Some typical values of the bandgap are 2.71 eV for Bi₃SbO₇, 0.82 eV for NaSb, 1.5 eV for copper antimony disulfide and 1.72 eV for silver antimony sulfide (AgSbS₂).